Band gap
- La2MnNiO6: 1.4 eV
- Li0.016Ni0.984O: 3.85 eV
- NaAu(IO3)4: 2.6 eV
- calcium pyroantimonate (Ca2Sb2O7): 4.02 eV
- Gd2FeSbO7: 2.15 eV
- V2Zn3O8: 2.96 eV